What is the band gap of MgYb2S4? It is 2.5 eV.

YbPd2Si2 is a metal, with no band gap.

Yb2O3 is a wide-gap material whose band gap is about 4.9 eV.

YbAgCu4 is a metal, with no band gap.

YbInCu4 has a band gap of 0 eV. It is a metal.

Yb2Ni12As7 is metallic, so its band gap is 0 eV.